Band-gap energy
- U₃Cu₃Sn₄: 0 eV
- RbHfCuS₃: 1.7 eV
- CuSbPbS1.5Se1.5: 1.06 eV
- UAuCu₄: 0 eV